Measured properties

compound	Vickers hardness (experimental) [GPa]
CrB2 (P6/mmm)	20.5
Pt0.865Ni0.135 (Fm-3m, load 9.81 N)	1.48